The gap of Ag0.25Zn0.75 is 0 eV, as it is metallic.

The gap of Zn0.9Mn0.1Ga2Se4 is approximately 2.34 eV.